Band gap
- Cs2Nb4O11: 3.7 eV
- Cs2Te: 3.3 eV
- CsYSiS4: 3.8 eV
- Cs3Sb1.7Bi0.3Cl9: 2.85 eV
- Cs3Cu2I5: 3.8 eV
- Cs2TiAg2S4: 2.44 eV
- CsTaN2: 2.2 eV
- Cs2TeI6: 1.5 eV
- Cs(SbS2)2: 2.05 eV
- CsHgBr3: 3.0 eV